Table 1. Energy gap of some solids
Material	Eg (eV)
ZnCd2Se3	1.99
Cd3P2	0.55
Tl4CdI6	2.8
AgCd2GaSe4	1.7
CdLa2O2Se2	3.3
Zn0.92Cd0.08Se	2.61
Ag2CdSiS4	2.56
CdDy2S4	2.5
CdS (wurtzite)	2.42
CdI2	3.5